C14H10
Gap: 3.9 eV

Ti2SC
Gap: 0 eV

Cr2GeC
Gap: 0 eV

Nb2GeC
Gap: 0 eV